What is the energy gap of SnTa3? It has none, as it is a metal.

(TaSe4)2I is characterized by an energy gap of around 0.26 eV.

The accepted value for the energy gap of LaMg0.6667Ta0.3333O3 is 4.6 eV.

The conduction band of cobalt(II) tantalate (CoTa2O6) lies approximately 3.22 eV above its valence band.

For TaAgSe2O7, the energy gap is about 3.55 eV.

Calcium metatantalate exhibits an energy gap of 4.0 eV.